HoVO4 exhibits a band gap of around 3.79 eV.

BaTeO3 (P21/m) is a wide-gap material with a band gap of about 3.7 eV.

Eg(Ba2TbBiO6) = 0.92 eV.

Consider BiMn2O5, which has a band gap of around 1.2 eV.